| Material | Forbidden gap (eV) |
|---|---|
| CeC2 | 0 |
| Nb2GeC | 0 |
| CdHgC4(SN)4 | 3.27 |
| V8C7 | 0 |